| Material | Band gap (eV) |
|---|---|
| Gd2MoO6 | 3.28 |
| magnesium molybdate | 4.97 |
| Mo0.91W0.09Te2 | 0.98 |
| Mo2Re | 0 |
| HfMo2 | 0 |
| AlMo3 | 0 |
| Pb0.4Ca0.3Sr0.3MoO4 | 3.4 |
| cesium molybdenyl iodate (CsMoO3(IO3)) | 3.1 |
| SmMo6S8 | 0 |
| Bi2Mo0.94W0.06O6 | 2.56 |